Experimental results

[experimental] SnSe (Pnma, at 80 K, by Mössbauer spectroscopy, for Sn): quadrupole splitting = 0.79 mm/s